The conduction band of Cu3BiS3 lies approximately 1.2 eV above its valence band.

Cu3SbSe3 is characterized by a band gap of 0.95 eV.

Copper indium ditelluride has a 0.95 eV band gap.

Cu2WO4 is a semiconductor whose band gap is 1.97 eV.

For Cu3SbSe4, Eg = 0.31 eV.

CuTh2 is a metallic conductor, and has no band gap.

The band gap of Cu2CeSe3 is 0.22 eV.

The band gap of ZnCu1.6Ag0.4SnSe4 is about 0.95 eV.

Cu2GeS2.4Se0.6 has a band gap of approximately 1.57 eV.

Cu2MnGeS4 is known to have a band gap of about 2.21 eV.